Cobalt metatitanate is characterized by a band gap of 2.25 eV. For cobalt diphosphide (CoP2), the band gap is around 0.34 eV. ZrCo2Zn20 is metallic, so its band gap is 0 eV. E_g(Li2CoSnS4) = 2.42 eV. For U2Co3Si5, the band gap is zero. Sr2CoGe2S6O is a semiconductor with a band gap of 2.77 eV.